Laboratory data

- Cd3P2 (P42/nmc, heavy holes): hole mass (lab-measured) 0.5 m_e
- CsPbBr3 (Pnma): hole mass (lab-measured) 0.24 m_e
- C (Fd-3m, diamond, heavy holes): hole mass (lab-measured) 0.653 m_e
- Mg3Sb2 (P-3m1, in the basal plane, 20 K): hole mass (lab-measured) 0.9 m_e
- In1.06Ga0.94As2 (F-43m, light holes): hole mass (lab-measured) 0.051 m_e